Measured properties

Experiment gives ZnAl2O4 (Fd-3m, powder, at 589 nm) a refractive index of 1.775. Experiment gives HgCl2 (Pnma, at 589 nm, least principal value) a refractive index of 1.725. Experiment gives NaMgF3 (Pnma, at 589 nm, 298 K) a refractive index of 1.364. Experiment gives KTa0.63Nb0.37O3 (Pm-3m, at 633 nm) a refractive index of 2.2705. Experiment gives CuI (F-43m, at 589.3 nm) a refractive index of 2.346. Experiment gives CaCO3 (R-3c, at 590 nm, in the basal plane) a refractive index of 1.658. Experiments find that Zn0.997Mn0.003O (P63mc, at 589 nm, along c) has a refractive index of 2.029. Experiment gives NH4ClO4 (Pnma, powder, at 589 nm, middle principal value) a refractive index of 1.483. Experiments find that Rb2Co2S3O12 (P213, powder, at 589 nm) has a refractive index of 1.602. Experiments find that InCuS2 (I-42d, in the basal plane) has a refractive index of 2.532. Experiments find that BeO (P63mc, at 680 nm, wurtzite, along c, 295.55 K) has a refractive index of 1.7304. Experiment gives Na3MnPCO7 (P21/m, at 589 nm, middle principal value) a refractive index of 1.563. Experiment gives NiCO3 (R-3c, powder, at 589 nm, in the basal plane) a refractive index of 1.913. Experiments find that Fe3Al2Si3O12 (Ia-3d, at 589 nm) has a refractive index of 1.83. Experiments find that PbZrO3 (Pbam, film, at 800 nm) has a refractive index of 2.35. Experiments find that ZnSiAs2 (I-42d, at 11000 nm, in the basal plane) has a refractive index of 3.1733.